Band gap
- EuErCuSe3: 1.79 eV
- Eu(ZnAs)2: 1.12 eV
- EuIr4In2Ge4: 0.26 eV
- EuSe: 1.8 eV